Band gap
- Nb2Sn2O7: 2.3 eV
- Sn4Se3S: 0.94 eV